Cu2Ga4Te7 possesses a gap of 1.04 eV.

The gap in Ga4SnS7 amounts to 3.1 eV.

Ge0.969Ga0.026Mo0.005O2 (E_g = 4.6 eV) is a wide-gap material.

Another example is calcium thiogallate (CaGa2S4), with a gap of 4.2 eV.

For digallium tritelluride, E_g = 1.1 eV.

The accepted value for the gap of In0.99Ga0.01As is 0.41 eV.